Bandgap
- Ho3GaS6: 3.03 eV
- CuInS1.2Se0.8: 1.16 eV
- LaYbS3: 1.6 eV
- PuS: 0.24 eV
- ZrSnS3: 1.16 eV
- Ag3SI (β): 1.11 eV